LiGa2Ir has no bandgap: it is a metal. For Dy3GaS6, the bandgap is 2.8 eV. Consider AgGaSe2, which has a bandgap of around 1.8 eV. Y3Ga5O12 (E_g = 6.6 eV) is an insulator. AgGaGe2Se6 possesses a bandgap of about 2.15 eV. The bandgap of Nb5Ga3 is 0 eV, as it is metallic. Ga0.90In0.10Se is known to have a bandgap of approximately 1.92 eV. GaCuO2 (Pna21) possesses a bandgap of around 1.47 eV. Another example is BaGa2SiSe6, with a bandgap of 2.88 eV. The bandgap in HgGaInS4 amounts to 2.41 eV.